LaAl3Pd2 is a metallic conductor, and has no band gap. For BaAl2O4, the band gap is 5.8 eV. The conduction band of Al0.28In1.72Se3 lies around 2.0 eV above its valence band. For Al2Lu, the band gap is zero. The band gap of AlSnBO4 is 3.73 eV. How wide is the band gap in YAl3(BO3)4? It's approximately 7.5 eV.